For GaP0.5As0.5, the band gap is 2.03 eV.

Lead hexaselenohypodiphosphate is a semiconductor. Its band gap is approximately 1.88 eV.

SrPd₂P₂ has no band gap: it is a metal.

Another example is lutetium orthophosphate, with a band gap of 8.27 eV.

KEuPSe₄ has a 1.88 eV band gap.

How wide is the band gap in In3As1.989P1.011? It's 0.7 eV.

With a band gap of approximately 1.2 eV, osmium diphosphide is a semiconductor.

What is the band gap of SmFe₄P₁₂? It has none, as it is a metal.

For SrZn₂P₂, Eg = 1.7 eV.

MnP₄ (C2/c) (Eg = 0.28 eV) is a narrow-gap material.